The conduction band of BiCuOS0.5Se0.5 lies approximately 0.89 eV above its valence band.

RhSe2 ($E_g$ = 0.6 eV) is a semiconductor.